| Crystal | Band-gap energy (eV) |
|---|---|
| LaS₃Y | 2.0 |
| ThPS | 0 |